Laboratory data

Si (Fd-3m, film, 5.2 nm): Redshift of the low-temperature band-edge photoluminescence relative to pure Si when 1.6% of the Si atoms are replaced by C (positive means lower emission energy; approximate), in 5.2 nm layers tensile strained to Si, not corrected for strain or quantum confinement by measurement -> value 100 meV
InSe (R3m): Ionisation energy of the tin-related shallow donor in Sn-doped InSe (depth of the level below the conduction-band minimum, dilute doping) by measurement -> value 22 meV
SiC (P63mc, 4-layer polytype): Ionisation energy of the As donor on the hexagonal lattice site of 4H-SiC, positive below the conduction band edge; dilute As (implanted dose 1e14 cm-2), Si or C sublattice not stated by measurement -> value 66.8 meV
InSe (R3m): Depth below the conduction band (positive = deeper in the gap) of the impurity level attributed to Cl in chlorine-doped n-type InSe; Cl amount not stated in the abstract by measurement -> value 310 meV
SnTe (Fm-3m, film, 295 K): Approximate depth of the indium impurity band below the valence band edge (positive means inside the valence band) in Sn1-xInxTe with x = 0.04 to 0.30, from the pinned Burstein-Moss absorption edge, assuming a 0.18 eV band gap and mirror-symmetric bands by measurement -> value 400 meV
GaAs (F-43m): Binding energy of the dilute Be acceptor in GaAs (level above the valence-band top) by measurement -> value 28.4 meV
TePb (Fm-3m): Depth of the vanadium donor level below the conduction-band bottom of PbTe (approximate; positive means below the band edge, inside the gap), in crystals with up to 0.26 at.% V by measurement -> value 20 meV
GaSb (F-43m, 80 K): Shift of the fundamental absorption edge to lower energy (positive = red shift) in GaSb doped with 5e17 Ni per cm3 (amount added), relative to undoped GaSb, at 80 K by measurement -> value 25 meV
Ge(BiTe2)2 (R-3m, 4 K): Energy of the surface Dirac point relative to the Fermi level (positive = above it; not a band gap) with 30% of the Bi in GeBi2Te4 replaced by Sb, from the tunnelling dI/dV minimum; it is -280 meV without Sb by measurement -> value 4 meV
BaSi2 (Pnma, film): Depth of the donor level below the conduction band edge in phosphorus-doped n-type BaSi2, taken as the thermal activation energy of the electron concentration (approximate; positive means inside the gap) by measurement -> value 80 meV
ZnTe (F-43m, 5 K): Ionisation energy of the dilute substitutional Cu acceptor on the Zn site of ZnTe (level above the valence band maximum), at 5 K by measurement -> value 148.82 meV
CdSe (P63mc, 8 K): Rise of the free-exciton energy (band edge) of wurtzite CdSe when about 0.3% of Cd is replaced by Cr (x ≈ 0.003), doped minus undoped, at 8 K by measurement -> value 7 meV